The bandgap of Cu2MnSnSe4 is 0.88 eV. ZnCd2Se3 is characterized by a bandgap of 1.99 eV. The bandgap of PbSe is about 0.27 eV. GePb4Se5 exhibits a bandgap of around 0.35 eV. CuLa3GeSe7 has a 2.0 eV bandgap. AgAlSnSe4 possesses a bandgap of 1.85 eV. SnMo6Se8 is a metal, with no bandgap. The accepted value for the bandgap of BaIn2Se4 is around 2.62 eV. The bandgap of RbH3(SeO3)2 is approximately 4.84 eV. Another example is K2HgSnSe4, with a bandgap of approximately 2.01 eV.